Ag₂F has a gap of 0 eV. It is a metal. Another example is KAg₃Se₂, with a gap of 1.0 eV.